Band gap
- UAsTe: 0 eV
- OsAsS: 1.3 eV
- scandium arsenide (ScAs): 0 eV
- GaAs0.2Sb0.8: 0.68 eV